Tungstia's bandgap is 2.7 eV. With a bandgap of 3.9 eV, zinc iodate (Zn(IO3)2) is a wide-gap material.